Table 2. Band-gap energy of some solids
Material	Eg (eV)
Bi3SbO7	2.71
LaGaS2O	3.0
Y2Mo4O15	3.5
Zn2InGaO5	3.23